Laboratory data

composition & method & unit cell \\
\hline
SrCo1.92Ni0.08As2 (I4/mmm) & experiment & a = 3.958 Å, c = 11.667 Å \\
ZnB4H12C3N2O8 (P212121, 293 K) & experiment & a = 7.047 Å, b = 7.833 Å, c = 19.22 Å, 8.84 Å³ per atom \\
H4SO5 (P21/c, 160 K) & experiment & 9.63 Å³ per atom \\
Al2SiO5 (Pnnm) & experiment & a = 7.792 Å, b = 7.896 Å, c = 5.553 Å \\
SmB2Ru3 (P6/mmm) & experiment & a = 5.536 Å, c = 2.997 Å, 13.26 Å³ per atom \\
Co0.8Zn0.2Fe2O4 (Fd-3m) & experiment & a = 8.39 Å \\
Dy2S3 (Pnma) & experiment & a = 7.284 Å, b = 3.881 Å, c = 15.143 Å, 21.40 Å³ per atom \\
Zr0.052Pt0.948 (Fm-3m) & experiment & a = 3.94 Å \\
LaIrIn5 (P4/mmm) & experiment & c = 7.579 Å \\
C12H16Cl2CuN4O2 (P-1, 123 K) & experiment & 10.06 Å³ per atom \\
RbN3 (I4/mcm) & experiment & c = 7.519 Å \\
EuSi2Ag2 (I4/mmm) & experiment & a = 4.17 Å, c = 11.14 Å, 19.37 Å³ per atom \\
Ba2B4Se13 (P21/c) & experiment & 24.36 Å³ per atom \\
CuH3C2O2 (P21/m, 213 K) & experiment & 9.88 Å³ per atom \\
La3Al2I2 (C2/m) & experiment & 32.04 Å³ per atom \\
Sb8Te3 (R-3m, powder, 90 K) & experiment & a = 4.271 Å, c = 63.896 Å \\
Na5Co2S5 (I4mm) & experiment & a = 9.15 Å, c = 6.222 Å, 21.71 Å³ per atom \\
YbB5.862 (Pm-3m) & experiment & a = 4.148 Å \\
GaP2I9 (Pbca, 200 K) & experiment & a = 10.796 Å, b = 18.169 Å, c = 20.189 Å, 41.25 Å³ per atom \\
Rb3BiO3 (P213) & experiment & a = 8.755 Å \\
TbNiSn (Pnma, powder) & experiment & a = 7.146 Å, b = 4.448 Å \\
Y2TeO6 (P212121, 293 K) & experiment & a = 5.246 Å, b = 9.036 Å, c = 9.931 Å, 13.08 Å³ per atom \\
Hg2As3Br (C2/c) & experiment & a = 8.091 Å, b = 9.3 Å, c = 8.108 Å \\
BaGaSi (P6/mmm) & experiment & c = 5.104 Å \\
Cu3As0.33Sb0.67S4 (I-42m, 293 K) & experiment & a = 5.353 Å, c = 10.652 Å \\
CsPbBr1.5Cl1.5 (Pnma) & experiment & a = 8.079 Å, b = 11.516 Å, c = 8.078 Å \\
LaCu3Ru4O12 (Im-3, powder, 295 K) & experiment & a = 7.478 Å \\
H4PbC6BrNO2 (C2/c, 296 K) & experiment & 13.16 Å³ per atom \\
Ce3Pd4Si4 (Immm) & experiment & a = 4.162 Å, b = 4.264 Å, c = 24.574 Å \\
Cs2NbAgSe4 (Fddd) & experiment & a = 6.11 Å, b = 14.473 Å, c = 25.25 Å, 34.89 Å³ per atom \\
Sc2SiB2Ir5 (P4/mbm) & experiment & a = 9.227 Å, c = 3.069 Å, 13.06 Å³ per atom \\
V2CoO6 (P-1) & experiment & 11.04 Å³ per atom \\